The band gap of iron tetraphosphide (0.32 eV) is narrower than that of CeCd3P3 (0.75 eV).